Iron digermanide (FeGe2) has no band gap: it is a metal.

The band gap of Sr2GeSe4 is 2.0 eV.